The energy gap in CdSe amounts to around 1.74 eV. E_g(Pb0.97Ge0.03Se) = 0.25 eV. Consider CdTl2SnSe4, which has an energy gap of approximately 1.39 eV. How wide is the energy gap in Tl0.9In0.9Sn0.1Se2? It's about 1.66 eV. For NiPSe3, E_g = 1.2 eV. E_g(TlSe) = 0.74 eV.